Forbidden gap
- Nb2AlC: 0 eV
- Al4SiO8: 7.7 eV
- Al0.66In1.34Se3: 2.2 eV
- CASN (CaAlSiN3): 4.91 eV
- V3Al: 0 eV
- Ga0.25Al0.75As: 2.0 eV
- Al4SiC4: 2.5 eV
- aluminium sulphide (Al2S3): 4.1 eV
- Co2CrAl: 0 eV
- VAl(TeO4)2: 2.9 eV